Another example is Pb19As26S58, with a forbidden gap of approximately 1.59 eV. What is the forbidden gap of ScAs? It has none, as it is a metal. Another example is Hg3AsSe4I, with a forbidden gap of about 2.13 eV. In3GaAs4 exhibits a forbidden gap of 0.57 eV. CaPd2As2 is metallic, so its forbidden gap is 0 eV. How wide is the forbidden gap in Ar? It's 14.2 eV. Am is a metal, with no forbidden gap. GdAl3(BO3)4 exhibits a forbidden gap of about 7.08 eV. CeIrAl4Si2 has no forbidden gap: it is a metal. For CeCu3Al2, the forbidden gap is zero.